For Zn0.1Cd0.9Te0.1S0.9, the bandgap is 2.16 eV.

Zn₃P₂ possesses a bandgap of approximately 1.5 eV.